| formula | value [eV per unit x], experimental |
|---|---|
| InCuTe2 (I-42d, 295 K): Initial rise of the band gap with Al fraction x in CuIn1-xAlxTe2 at 295 K: the linear coefficient of Eg = 0.97 + 0.59x + 0.50x^2 eV, which describes gaps measured over x = 0 to 1 (positive: Al widens the gap) | 0.59 |
| PbSe (Fm-3m): Slope dEg/dx of the direct L-point band gap of rock-salt Pb1-xSnxSe with the fraction x of Pb replaced by Sn, on the Pb-rich side before band inversion. Negative means the gap narrows as Sn is added, by 8.9 meV per 1% of Pb replaced. From Strauss's empirical relation Eg = 0.13 + 4.5e-4 T/K - 0.89x eV | -0.89 |
| HgSe (F-43m): Slope dEg/dx of the gap Eg = E(Γ6) − E(Γ8) of Hg1-xMnxSe with the fraction x of Hg replaced by Mn, at low temperature, for x up to 0.115 (positive: Mn raises Eg from −0.279 eV, inverted, in HgSe at 0 K) | 4.4 |